Fe5PB2 (I4/mcm, powder, tetragonal Cr5B3 type, 20 K) was studied experimentally, and its unit cell equals a = 5.477 Å, c = 10.349 Å.

Tl8Sb21As19Pb4S68 (P1) was studied experimentally, and its unit cell equals 24.46 Å³ per atom.

As measured, RbAs (P212121) is found to have a unit cell of a = 6.581 Å, b = 6.916 Å, c = 12.047 Å, 34.27 Å³ per atom.

USi2Pd2 (I4/mmm) was studied experimentally, and its unit cell equals a = 4.23 Å, c = 9.873 Å, 17.67 Å³ per atom.

As measured, CuInTe2 (I-42d, polycrystal, 300 K) is found to have a unit cell of a = 6.18 Å, c = 12.39 Å.

As measured, RbC8I3N6 (Pm-3m, 296 K) is found to have a unit cell of a = 7.407 Å, 22.58 Å³ per atom.

C10H9BrO2 (P-1, 123 K) was studied experimentally, and its unit cell equals 10.37 Å³ per atom.

H5C5BrN2 (P21/c) was studied experimentally, and its unit cell equals 11.45 Å³ per atom.

La0.7Li0.3Ti0.6Al0.4O3 (R-3c, rhombohedral perovskite, hexagonal setting, 300 K) was studied experimentally, and its unit cell equals a = 5.448 Å, c = 13.343 Å.

As measured, Ba3Mn2O8 (R-3m, 295 K) is found to have a unit cell of a = 5.711 Å, c = 21.444 Å, 15.53 Å³ per atom.

C7H4 (R3c, 277 K) was studied experimentally, and its unit cell equals a = 16.64 Å, c = 7.702 Å, 9.33 Å³ per atom.

Cu3H2O2F4 (P21/c) was studied experimentally, and its unit cell equals 10.08 Å³ per atom.